Values from experiment

NaPF6 (Fm-3m): shift of the cubic-to-rhombohedral transition temperature with pressure | experimental | value 250 K/GPa
TiCo2Sn (Fm-3m): Pressure derivative of the ferromagnetic Curie temperature of Co2TiSn, dTC/dp, under applied pressure (not uniaxial stress) up to 1.27 GPa; negative means that compression lowers TC from its ambient-pressure value of 376.76 K | experimental | value -3.15 K/GPa
CoPt (P4/mmm): Pressure slope dTc/dP of the ferromagnetic Curie temperature of ordered CoPt, almost linear up to 12 GPa (negative: Tc falls under compression) | experimental | value -6.54 K/GPa
FeAs (Pnma, powder): Pressure slope dTN/dP of the antiferromagnetic (spin-density-wave) ordering temperature of FeAs, from ambient pressure (TN = 70 K) to about 11 GPa; negative means TN falls under compression. TN is taken from the peak in dR/dT, in a diamond anvil cell with no pressure medium (only quasi-hydrostatic) | experimental | value -0.3 K/GPa
ZnAu (Pm-3m): Pressure slope dT_M/dp of the martensitic transition temperature of stoichiometric AuZn (cubic B2 to rhombohedral on cooling, T_M = 64 K at ambient pressure), in the linear low-pressure regime of a fit to data up to nearly 3 GPa; negative means that pressure lowers T_M | experimental | value -11.7 K/GPa
Al (Fm-3m): Initial slope dTm/dP of the melting temperature of aluminium with pressure (positive: the melting point rises), the higher of two earlier low-pressure measurements | experimental | value 65 K/GPa
BaTiO3 (P63/mmc, 6-layer polytype): Rate at which the hexagonal-to-orthorhombic transition temperature of hexagonal BaTiO3 (222 K at ambient pressure) falls under hydrostatic pressure (not biaxial strain); positive means a decrease on compression | experimental | value 34 K/GPa